Experimental results

## CoV2O6 (C2/m, powder, 300 K)
Experimental results
unit cell: a = 9.253 Å, b = 3.504 Å, c = 6.62 Å

## Y4Al2O9 (P21/c, powder)
Experimental results
unit cell: a = 7.386 Å, b = 10.469 Å, c = 11.103 Å

## Pb0.865Sr0.135Se (Fm-3m, rock salt)
Experimental results
unit cell: a = 6.145 Å

## C8H12FeKN8 (C2/c, 193 K)
Experimental results
unit cell: 11.71 Å³ per atom

## H2C2N3Cl (Pca21, 296 K)
Experimental results
unit cell: a = 10.849 Å, b = 3.762 Å, c = 9.863 Å, 12.58 Å³ per atom

## Y6WO12 (R-3, powder)
Experimental results
unit cell: a = 9.755 Å, c = 9.313 Å

## AlSbI6 (C2/m)
Experimental results
unit cell: a = 16.44 Å, b = 13.183 Å, c = 7.289 Å

## NaFe2Si6O15 (Cmce)
Experimental results
unit cell: a = 14.31 Å, b = 17.28 Å, c = 10.11 Å, 13.02 Å³ per atom

## MnCr2O4 (Fd-3m)
Experimental results
unit cell: a = 8.437 Å, 10.72 Å³ per atom

## SiO2 (Cc)
Experimental results
unit cell: a = 18.54 Å, b = 4.99 Å, c = 23.83 Å

## LuCd4B3O10 (Cm, 293 K)
Experimental results
unit cell: 11.77 Å³ per atom

## BH5C5O4 (P21/c, 100 K)
Experimental results
unit cell: 10.04 Å³ per atom

## SnAs (Fm-3m, powder)
Experimental results
unit cell: a = 5.722 Å

## C16H8I2N2O2 (P21/c)
Experimental results
unit cell: a = 14.067 Å, b = 4.389 Å, c = 11.956 Å

## CuH3C2N4 (P21/c, 293 K)
Experimental results
unit cell: 10.10 Å³ per atom

## C20H24N4O10 (P-1, 90 K)
Experimental results
unit cell: a = 7.981 Å, b = 12.549 Å, c = 12.711 Å